Reported measurements

[measured] UH8C2S2O9 (P21/c, 100 K): unit cell = 10.91 Å³ per atom
[measured] Ti3Ir (Pm-3n, polycrystal, 295 K): unit cell = a = 5.008 Å
[measured] BaCo2As6H4O14 (Pnma, 293 K): unit cell = a = 17.979 Å, b = 13.939 Å, c = 5.99 Å, 13.90 Å³ per atom
[measured] Co3Sn2SeS (R-3m): unit cell = a = 5.4 Å, c = 13.494 Å
[measured] C7H9NS3 (P-1, 100 K): unit cell = 10.94 Å³ per atom
[measured] C3H5ON8 (C2/c, 298 K): unit cell = 9.74 Å³ per atom
[measured] EuC6O10 (Pc, 173 K): unit cell = 14.55 Å³ per atom
[measured] Ce3GaBr3 (Pm-3m, 293 K): unit cell = a = 6.004 Å, 30.92 Å³ per atom
[measured] NdGaO3 (Pnma, 295 K): unit cell = b = 7.709 Å
[measured] NaCaSiHO4 (P21, powder): unit cell = a = 5.708 Å, b = 7.05 Å, c = 5.469 Å
[measured] Ca2MnReO6 (P21/c, powder): unit cell = a = 5.444 Å, b = 5.64 Å
[measured] Th5Sn4 (P63/mcm): unit cell = a = 9.643 Å, c = 6.445 Å, 28.83 Å³ per atom